The bandgap of Ag3PS4 (2.43 eV) is narrower than that of Ni3(PO4)2 (4.74 eV). BiPO4 (P21/c) possesses a bandgap of around 3.85 eV. MnP has a bandgap of 0 eV. It is a metal.